| compound | Eu2+ Stokes shift [eV], measured |
|---|---|
| Li2CaSiO4 (I-42m) | 0.14 |